Reported measurements

## CdBiSe2Br (Pnma, 293 K)
Measured results
unit cell: a = 10.025 Å, b = 4.119 Å, c = 13.143 Å, 27.14 Å³ per atom

## Tm5Rh2In4 (Pbam, powder, 295 K)
Measured results
unit cell: a = 17.946 Å, b = 7.899 Å, c = 3.545 Å

## Nd3CoGaSe7 (P63, powder)
Measured results
unit cell: a = 10.23 Å

## KZnP (P63/mmc)
Measured results
unit cell: a = 4.09 Å, c = 10.14 Å, 24.48 Å³ per atom

## CuCrSe2 (R3m, powder)
Measured results
unit cell: a = 3.676 Å, c = 19.385 Å

## LiCo2Ge (Fm-3m)
Measured results
unit cell: a = 5.673 Å, 11.41 Å³ per atom

## Er4Fe0.67Ga12 (Im-3m)
Measured results
unit cell: a = 8.476 Å

## Bi (R-3m, rhombohedral layered (hexagonal setting), 300 K)
Measured results
unit cell: a = 4.546 Å, c = 11.862 Å

## CuBiSO (P4/nmm, powder, 293 K)
Measured results
unit cell: a = 3.869 Å, c = 8.561 Å

## P (Cmce, 293 K)
Measured results
unit cell: a = 3.316 Å, b = 10.484 Å, c = 4.379 Å, 19.03 Å³ per atom

## CuBi0.1Sb0.9S2 (Pnma)
Measured results
unit cell: a = 6.029 Å, b = 3.808 Å, c = 14.5 Å

## NbCo2 (Fd-3m, powder, 293 K)
Measured results
unit cell: a = 6.778 Å

## CsHCN2O2 (P21/c, 293 K)
Measured results
unit cell: 16.50 Å³ per atom

## Yb2O3 (Ia-3)
Measured results
unit cell: a = 10.429 Å, 14.18 Å³ per atom

## BaV2TeO8 (P21/c, 293 K)
Measured results
unit cell: 15.06 Å³ per atom

## Fe1.012Si1.764Al0.236 (P4/mmm)
Measured results
unit cell: a = 2.717 Å, c = 5.213 Å

## Lu5GaS9 (P-1, 293 K)
Measured results
unit cell: 23.80 Å³ per atom

## PrRhAl4Si2 (P4/mmm, powder)
Measured results
unit cell: a = 4.21 Å, c = 8.068 Å

## Lu0.95Sc1.06Al5.99 (Pm-3m)
Measured results
unit cell: a = 4.121 Å

## C2HO2N (P212121, 2 K)
Measured results
unit cell: a = 5.821 Å, b = 5.854 Å, c = 13.853 Å, 9.84 Å³ per atom

## Te3Cl2 (P21/c)
Measured results
unit cell: b = 8.635 Å

## B11H2CCl11 (P-1, 100 K)
Measured results
unit cell: 17.88 Å³ per atom

## Nb6.33Fe6.67 (R-3m)
Measured results
unit cell: a = 4.926 Å, c = 26.8 Å

## Zn0.99Al0.01O (P63mc, doped, wurtzite)
Measured results
unit cell: a = 3.253 Å, c = 5.213 Å

## ReO3 (Pm-3m, powder)
Measured results
unit cell: a = 3.747 Å

## Fe0.625Ni0.375 (Fm-3m)
Measured results
unit cell: a = 3.599 Å

## CuH12PdC4N8 (Pnma, 100 K)
Measured results
unit cell: a = 14.52 Å, b = 7.236 Å, c = 10.396 Å, 10.50 Å³ per atom

## Tb3.77CoMg1.23 (F-43m)
Measured results
unit cell: a = 13.621 Å

## Na3SrB5O10 (P-1, 250 K)
Measured results
unit cell: 11.77 Å³ per atom

## MgH12SeO10 (C2/c, 293 K)
Measured results
unit cell: 9.65 Å³ per atom

## Ba2UP2O10 (C2/m, 293 K)
Measured results
unit cell: 15.35 Å³ per atom

## Tl2CdSnSe4 (I-42m)
Measured results
unit cell: a = 8.048 Å, c = 6.857 Å